Measured properties

| formula | bulk modulus [GPa], lab-measured |
|---|---|
| WC (P-6m2, powder) | 411.8 |
| Ho2Ir2O7 (Fd-3m, powder, pyrochlore, 300 K) | 202.6 |
| ZrSiO4 (I41/amd, 295 K) | 229.3 |
| V (Im-3m, 298 K) | 157 |
| InCuTe2 (I-42d) | 36 |
| MnCr2O4 (Fd-3m, powder) | 199.2 |
| SmMnO3 (Pnma, powder, orthorhombic perovskite, 300 K) | 149 |
| GeO2 (P42/mnm, powder) | 247 |
| Mn2Fe3 (Fm-3m, 293 K) | 123 |
| PbMoO4 (I41/a, powder, scheelite) | 67 |
| B2O3 (Cmc21, powder) | 169 |
| CoO (Fm-3m, in the paramagnetic phase) | 180 |
| ZnS (F-43m) | 77.1 |
| KCoF3 (Pm-3m) | 78.7 |
| NbO2F (Pm-3m) | 24.8 |
| Eu(CdAs)2 (P-3m1, powder) | 60 |
| Ba0.92Ni4Sb6.7Sn5.3 (Im-3, 99% dense, 295 K) | 85.02 |
| Mg3Sb0.995Bi0.995Te0.01 (P-3m1) | 45.3 |
| Mg2SiO4 (Pnma, olivine) | 128 |
| AlNi3 (Pm-3m, powder) | 165 |
| ZnO (P63mc, wurtzite) | 142.6 |
| B13N2 (R-3m, powder, related to alpha-rhombohedral boron, 300 K) | 205 |
| UAsS (P4/nmm) | 105 |
| TeO2 (P41212, 0 K) | 48.7 |